Bandgap
- CuGaSe2: 1.68 eV
- Ba4SiSb2Se11: 1.43 eV
- AgAlSe2: 2.55 eV
- SnSe0.9Te0.1: 0.76 eV